The band gap in Pb0.6Ge0.4Se amounts to around 0.4 eV.

The accepted value for the band gap of Bi12GeO20 is 3.25 eV.

For germanium diarsenide, E_g = 1.06 eV.

What is the band gap of Nb5Ge3? It has none, as it is a metal.